E_g(GdCrO3) = 3.21 eV.

PbCrO4 is a semiconductor whose band gap is about 2.3 eV.

The band gap of Ag2CrO4 is approximately 1.8 eV.

The band gap is 3.4 eV in Cr2O3, against 0.6 eV in Cr2Ge2Te6.

BaCr2As2 is a metallic conductor, and has no band gap.